- MgSiO3 (Pnma, orthorhombic perovskite (Pbnm), (Pbnm setting, 300 K): elastic constant C22 (measured) 456 GPa
- Ga2O3 (C2/m): elastic constant C22 (measured) 343.8 GPa
- Ca0.96Na0.02Mg0.93Fe0.03Cr0.02Si2O6 (C2/c, 298 K): elastic constant C22 (measured) 181.1 GPa
- KNbO3 (Amm2): elastic constant C22 (measured) 226 GPa
- KClO4 (Pnma): elastic constant C22 (measured) 29.2 GPa
- SrCO3 (Pnma): elastic constant C22 (measured) 153 GPa
- NaAl(SiO3)2 (C2/c): elastic constant C22 (measured) 253 GPa
- Ba2YCu3O7 (Pmmm): elastic constant C22 (measured) 268 GPa
- C6H6 (Pbca, 250 K): elastic constant C22 (measured) 6.14 GPa
- BiB3O6 (C2, alpha, monoclinic, 293 K): elastic constant C22 (measured) 52.5 GPa